The bandgap of CeRhIn5 is 0 eV, as it is metallic. For In2FeS3.6Se0.4, the bandgap is 1.33 eV. Cu0.88Ag0.1InTe2's bandgap is approximately 0.96 eV. For CdIn2Se4 (α), the bandgap is around 1.51 eV.